Table 9. Gap of some solids
Material	Eg (eV)
RbTaGeS5	1.92
CuGe2Hf	0
EuCdGeSe4	2.25
Pb0.94Ge0.06Se	0.28
Cd4GeSe6	1.77
Cu2.03Zn1.04Ge0.66Si0.31Se4	1.47
Ba2Cr4GeSe10	0.64
Ba3GeTeS4	2.5
SrIr4In2Ge4	0.25
ZnGeGaN3	3.03